The energy gap of CeCoGe₃ is 0 eV, as it is metallic.

For Mn₂CoGa, the energy gap is zero.